Experimental results

composition & method & value [mol% GeO2] \\
\hline
GeO2 (P42/mnm): GeO2 content of the Si-rich rutile-type phase (stishovite) that forms from coesite and Si-saturated rutile-type GeO2 at 1200 °C and 9 GPa: the Si-rich edge of the rutile-type Ge1-xSixO2 miscibility gap (x = 0.82). The mutual solubility falls at higher pressure. A phase-equilibrium limit, not a mixing enthalpy & experiment & 18 \\